Measured properties

- GdSi (Pnma, 4.2 K): saturation moment per atom (measured) 3.6 μB
- Co2VAl (Fm-3m): saturation moment per atom (measured) 0.49 μB
- Pd2MnSn (Fm-3m): saturation moment per atom (measured) 1.1 μB
- BaIrO3 (C2/m, 9-layer polytype, 5 K): saturation moment per atom (measured) 0.006 μB
- Mn3SnC (Pm-3m, powder, cubic antiperovskite, 5 K): saturation moment per atom (measured) 0.23 μB
- YCo9Si4 (I4/mcm, polycrystal, 2 K): saturation moment per atom (measured) 0.11 μB
- Ni0.669Fe0.331 (Fm-3m, 2 K): saturation moment per atom (measured) 1.4 μB
- AmFe2 (Fd-3m, polycrystal, 4.2 K): saturation moment per atom (measured) 1 μB
- YbAlO3 (Pnma, 2 K): saturation moment per atom (measured) 0.76 μB
- Sc0.4Nb0.6Fe2 (P63/mmc, 4 K): saturation moment per atom (measured) 0.053 μB
- Fe2N0.65C0.27 (P-31m, 80 K): saturation moment per atom (measured) 0.78 μB
- Ce(CoAs)2 (I4/mmm, 2 K): saturation moment per atom (measured) 0.2 μB